Consider LaSF, which has a band gap of approximately 2.8 eV.

NaF possesses a band gap of 11.5 eV.

MnF2 possesses a band gap of 9.0 eV.

The valence and conduction bands of Sr2F2Bi0.667S2 are separated by about 1.85 eV.

Another example is LaS0.254Se0.746F, with a band gap of 2.28 eV.

BaBrF is an insulator with a band gap of 8.3 eV.